molybdenum trioxide
Band gap: 3.0 eV

Na2Te3Mo3O16
Band gap: 2.95 eV